The bandgap of Cs3Sb0.48Bi1.52Cl9 (2.88 eV) is narrower than that of Cs2NaInCl6 (4.9 eV). Another example is CsGaSnS4, with a bandgap of around 3.02 eV. $E_g$(Cs2Hg6S7) = 1.63 eV. CsCdDySe3 exhibits a bandgap of around 2.57 eV. CsAu exhibits a bandgap of 2.5 eV. For CsCu2Br3, the bandgap is approximately 3.89 eV. What is the bandgap of CsZnErTe3? It is around 2.12 eV. For CsAgCdS2, the bandgap is 2.42 eV. Cs2Ga2S5 has a bandgap of 2.91 eV.